Li (Im-3m, polycrystal): Rise in the open-circuit voltage of bcc Li-Mg against pure Li metal per at.% Mg, linear fit up to 20 at.% Mg (positive means that Mg lowers the chemical potential of Li) | experimental | value 0.29 mV per at.% Mg